Cs₂AgTlCl₆
Gap: 1.96 eV

Cs2SnCl5.77Br0.23
Gap: 4.63 eV

CrOCl
Gap: 2.8 eV

Cs₂HfCl₆
Gap: 5.6 eV

WO₂Cl₂
Gap: 2.8 eV

Cs₂NaBiCl₆
Gap: 3.42 eV

PbVO₃Cl
Gap: 2.25 eV

CsPbBr0.9Cl2.1
Gap: 2.72 eV

NbCl₅
Gap: 2.7 eV

Cs3Sb1.7Bi0.3Cl9
Gap: 2.85 eV